Forbidden gap
- Cu₃TbS₃: 1.62 eV
- Tb₄O₄Se₃: 1.38 eV